Table 9. Band gap of some solids
Material	E_g (eV)
germanium monophosphide	0.9
Li0.1Zn0.9Ge1.1Ga0.9N3	3.1
zinc orthogermanate	4.68
SrGeOSe₂	3.16
LaNi₂Ge₂	0
germanium monoselenide	1.16
manganese germanium nitride	2.5
V₂GeN	0
Na₂ZnGe₂Se₆	2.36
CeCoGe₂	0